Values from experiment

## LiAl0.8Zn0.2 (Fd-3m)
Measured results
unit cell: a = 6.33 Å

## ZnH4C4(NCl)2 (Pmma, 295 K)
Measured results
unit cell: a = 12.17 Å, b = 3.58 Å, c = 7.07 Å

## Cr3Te4 (C2/m, powder)
Measured results
unit cell: a = 13.98 Å, b = 3.93 Å, c = 6.86 Å

## Pb0.977Cd0.023Te (Fm-3m, rock salt)
Measured results
unit cell: a = 6.45 Å

## Sr2Cr3As2O2 (I4/mmm, powder, 298 K)
Measured results
unit cell: a = 4.01 Å, c = 18.82 Å

## PdBi2 (I4/mmm, body-centred tetragonal beta phase)
Measured results
unit cell: a = 3.36 Å, c = 12.98 Å

## CaMg(SiO3)2 (C2/c, powder)
Measured results
unit cell: a = 9.75 Å, b = 8.93 Å, c = 5.25 Å

## Sr3AgIrO6 (R-3c, K4CdCl6-type, hexagonal setting, 300 K)
Measured results
unit cell: a = 9.6 Å, c = 11.9 Å